Cs2SnCl5.77Br0.23 is a wide-gap material. Its band gap is 4.63 eV.

The conduction band of CsPbBr2.1Cl0.9 lies 2.47 eV above its valence band.

With a band gap of around 3.38 eV, Cs₄PbI₆ is a wide-gap material.

How wide is the band gap in Cs₂Hg₃S₄? It's about 2.81 eV.